CuTlTe2 is a semiconductor. Its bandgap is around 0.9 eV.

The bandgap of HfGeTe4 (0.6 eV) is narrower than that of Cd0.9Be0.1Te (1.72 eV).

The bandgap of PbTe0.45Se0.35S0.2 is around 0.34 eV.